Measured properties

Measurements on C2SN2 (Pbca) yield a unit cell of a = 6.87 Å, b = 12.84 Å, c = 8.56 Å, 18.88 Å³ per atom.

By experiment, one obtains for SnPHO4 (P21/c) a unit cell of 12.88 Å³ per atom.

Measurements on LuNi2 (Fd-3m, powder) yield a unit cell of a = 7.064 Å.

Measurements on LiBH6N (P212121, 298 K) yield a unit cell of a = 6.895 Å, b = 7.693 Å, c = 11.913 Å, 8.78 Å³ per atom.

By experiment, one obtains for LiMnO2 (Pmmn) a unit cell of a = 2.805 Å, b = 4.572 Å, c = 5.757 Å, 9.23 Å³ per atom.

By experiment, one obtains for Lu2O2Se (P-3m1, 100 K) a unit cell of c = 6.674 Å.

Measurements on TbAuAs2 (P4/nmm, powder) yield a unit cell of a = 3.998 Å, c = 10.099 Å.

By experiment, one obtains for Na2In2SiS6 (Cc, 293 K) a unit cell of 24.43 Å³ per atom.

Measurements on LiFeO2 (Fm-3m) yield a unit cell of a = 4.159 Å.

Measurements on Mn3As2H26C6S6N8 (P-1, 293 K) yield a unit cell of 11.07 Å³ per atom.

By experiment, one obtains for BaSn0.95Fe0.05O3 (Pm-3m, film) a unit cell of a = 4.119 Å.

By experiment, one obtains for Ag2MnFeF7 (Imma, powder) a unit cell of a = 7.49 Å, b = 10.612 Å, c = 7.731 Å.

Measurements on C18H15AgN4O4 (P-1, 294 K) yield a unit cell of 10.20 Å³ per atom.

Measurements on PbSe0.385S0.615 (Fm-3m) yield a unit cell of a = 6.033 Å.

Measurements on KNiAu3(CN)6 (P312, 100 K) yield a unit cell of a = 6.753 Å, c = 7.752 Å.

By experiment, one obtains for RbBS2 (R-3c) a unit cell of a = 15.813 Å, c = 8.804 Å, 26.48 Å³ per atom.

By experiment, one obtains for Y3GaO6 (Cmc21, powder, 295 K) a unit cell of a = 8.843 Å, b = 11.098 Å, c = 5.398 Å.

Measurements on Y2CdSe4 (Fd-3m) yield a unit cell of a = 11.66 Å.

By experiment, one obtains for Cu2MnSnS4 (I-42m, polycrystal) a unit cell of a = 5.518 Å, c = 10.807 Å.

By experiment, one obtains for AsS (P21/c, 293 K) a unit cell of 24.97 Å³ per atom.

By experiment, one obtains for Li4La3Ge4 (Immm, 200 K) a unit cell of a = 4.512 Å, b = 6.933 Å, c = 15 Å, 21.33 Å³ per atom.

Measurements on SnH10C6N4Cl6 (P21/c, 223 K) yield a unit cell of 13.70 Å³ per atom.

Measurements on Mg2Al10O17 (Fd-3m) yield a unit cell of a = 8 Å.

By experiment, one obtains for Mn3.05Ge0.95 (P63/mmc, 300 K) a unit cell of a = 5.338 Å, c = 4.315 Å.